[lab-measured] UTeO5 (Pbcm): unit cell = a = 5.363 Å, b = 10.161 Å, c = 7.862 Å, 15.30 Å³ per atom
[lab-measured] KDy2Cl7 (P21/c): unit cell = 27.66 Å³ per atom
[lab-measured] EuAl4 (I4/mmm): unit cell = a = 4.401 Å, c = 11.164 Å
[lab-measured] NdAlGe (I41md, tetragonal LaPtSi type, 4.8 K): unit cell = a = 4.224 Å, c = 14.624 Å